With a bandgap of approximately 1.3 eV, SrP2 is a semiconductor.

The bandgap in Sr2InSbO6 amounts to around 4.2 eV.

Sr2MoO4 has no bandgap: it is a metal.

SrFe4As12 is metallic, so its bandgap is 0 eV.

The valence and conduction bands of MgSrSnSe4 are separated by 1.8 eV.

Sr0.95Ti0.95Cu0.05O3 has a bandgap of 3.27 eV.